Reported measurements

formula	band gap (measured) [eV]
ZnSe (P63mc, nanostructure, UV-vis absorption edge)	2.65
PbI2 (P-3m1, film, photoluminescence)	2.44
Zn(InS2)2 (R3m, nanostructure, 4 layers, micro-absorption edge)	2.98
FeSi2 (Cmce, film, photoreflectance, 75 K)	0.82
HfSe2 (P-3m1, transmittance and thermoreflectance, 20 K)	1.31
ZnO (P63mc, film, diffuse reflectance)	3.18
NiO0.99F0.01 (R-3m, film, optical measurement)	3.72
ScNb(PbO3)2 (Pm-3m, optical absorption edge)	3.2
CuIn5Se8 (P-42m, film)	1.32
Al0.48Ga0.52As (F-43m, photoluminescence, 2 K)	2.06
AgCSN (C2/c, powder, diffuse reflectance)	3.4
AgBi(PSe3)2 (R-3, optical transmission)	1.44
Cd(OH)2 (P-3m1, nanostructure, 40 nm, optical absorption)	4.45
Fe2O3 (R-3c, powder, hematite (alpha), UV-visible diffuse reflectance spectroscopy)	1.87
Na2IrO3 (C2/m, monoclinic layered honeycomb, angle-integrated photoemission with in-situ potassium deposition, 130 K)	0.34
GeSe (Pnma, film, orthorhombic alpha-GeSe, optical absorption, 70 K)	1.33
GeSe (Pnma, nanostructure, 4 layers, diffuse reflectance)	1.26
In0.7Ga0.3As (F-43m, 300 K)	0.6
Cu2ZnSnS0.92Se3.08 (I-4, spectroscopic ellipsometry)	1.19
Ti0.988Zr0.012O2 (I41/amd, nanostructure, diffuse reflectance)	3.27
CdTe (F-43m, film, cubic zinc blende, UV-visible absorption)	1.5
FeSb2 (Pnnm, thermally activated resistivity)	0.03
ZnGeN2 (Pna21, powder, diffuse reflectance at room temperature)	3.2
LaFS0.25Se0.75 (P4/nmm, diffuse reflectance)	2.28
TiS3 (P21/m, nanostructure, layered trichalcogenide, ribbons, scanning tunneling spectroscopy, 300 K)	1.2
Zn0.9189Cd0.0811Te (F-43m, film, optical absorption edge)	2.22
K2Cd2Te3 (P21/c, optical)	1.93
NbCu3Se4 (P-43m, optical)	2.13
Cu(NCS)2 (P-1, powder, triclinic chain structure, diffuse reflectance)	1.3
BaSrInO3F (P4/nmm, diffuse reflectance)	4.08
Zn0.97Sb0.03O (P63mc, film, optical transmission, 295 K)	3.28
ZnCu1.6Ag0.4SnSe4 (I-4, diffuse reflectance)	0.95